| Crystal | Band gap (eV) |
|---|---|
| PbSeO4 | 4.3 |
| SnS0.83Se1.17 | 1.53 |
| CsPbPSe4 | 2.08 |
| AgGaGe2Se6 | 2.15 |